Measured properties

[measured] In (I4/mmm): Solid solubility limit of Li in tetragonal indium: the approximate greatest Li content of the In-rich solid solution, from the measured Li-In phase diagram: value = 1.5 at% Li